NaAsS2 (P21/c) | experimental | unit cell 23.00 Å³ per atom